Reported measurements

[experimental] Ni (Fm-3m): Chemical order-disorder temperature of Ni with 50 at.% Pt: disordered fcc solid solution above it, tetragonal L1_0 order below it (the more accurate of two reported measurements): value = 918 K